## CaPd3O4 (Pm-3n)
Measured results
unit cell: a = 5.747 Å, 11.86 Å³ per atom

## TbHTe (P-6m2)
Measured results
unit cell: c = 4.164 Å